Reported measurements

Al2SiO5 (Pnma) | lab-measured | unit cell a = 7.67 Å, b = 5.77 Å, c = 7.48 Å, 10.4 Å³ per atom
BaCoP2O7 (P-1) | lab-measured | unit cell b = 7.12 Å
Ce4Co2InGe4 (C2/m, 173 K) | lab-measured | unit cell a = 15.94 Å, b = 4.34 Å, c = 7.26 Å
CuS (P63/mmc) | lab-measured | unit cell a = 3.8 Å, c = 16.36 Å, 17.0 Å³ per atom
BH4C6NClO2F3 (C2/c, 120 K) | lab-measured | unit cell 12.2 Å³ per atom
Te2Pd3Pb2 (Pmmn) | lab-measured | unit cell a = 5.94 Å, b = 8.6 Å, c = 6.32 Å, 23.0 Å³ per atom
C18H8N4O2 (C2/m, 296 K) | lab-measured | unit cell a = 10.59 Å, b = 16.04 Å, c = 3.8 Å
Fe0.3Co0.7 (Im-3m) | lab-measured | unit cell a = 2.84 Å
Ce2In8Rh (P4/mmm, 298 K) | lab-measured | unit cell a = 4.67 Å, c = 12.25 Å, 24.2 Å³ per atom
C24H44N2O4 (P-1, 180 K) | lab-measured | unit cell a = 5.46 Å, b = 6.9 Å, c = 18.04 Å
C10H10AuN2S8 (P-1, 150 K) | lab-measured | unit cell 13.3 Å³ per atom
Sr3MgNb2O9 (P-3m1, powder) | lab-measured | unit cell a = 5.68 Å, c = 6.94 Å
V2O5 (Pmmn, powder) | lab-measured | unit cell a = 11.49 Å, b = 3.56 Å, c = 4.37 Å
Al1.5Ga0.5O3 (C2/m, monoclinic beta-Ga2O3 type) | lab-measured | unit cell a = 11.9 Å, b = 2.95 Å, c = 5.68 Å
CaMg2H24Cl6O12 (R-3) | lab-measured | unit cell a = 10.12 Å, c = 17.32 Å, 11.4 Å³ per atom
H5PbC4S2N (P-1) | lab-measured | unit cell 12.7 Å³ per atom